Measured properties

| composition | electron mass [m_e], measured |
|---|---|
| Bi2Se3 (R-3m, along c, 60 K) | 0.24 |
| Bi2O2Se (I4/mmm, body-centred tetragonal, in the basal plane, 10 K) | 0.14 |